formula & method & elastic constant C11 [GPa] \\
\hline
Fe0.208Ni0.792 (Fm-3m) & experiment & 241 \\
TiB2 (P6/mmm, 300 K) & experiment & 654.4 \\
VSi2 (P6422) & experiment & 357.8 \\
Si3N4 (P63) & experiment & 433 \\
MnO (Fm-3m) & experiment & 229.2 \\
Fe82.33Ga17.6C0.07 (Im-3m) & experiment & 174.4 \\
C0.9975B0.0025 (Fd-3m, doped, diamond) & experiment & 1050 \\
HgTe (F-43m) & experiment & 59.7 \\
Zr (P63/mmc) & experiment & 144 \\
Fe1.024Ni0.976 (Fm-3m) & experiment & 212 \\
Al2Si(O2F)2 (Pnma) & experiment & 344.8 \\
Fe3.94Ni3.06 (Fm-3m) & experiment & 196 \\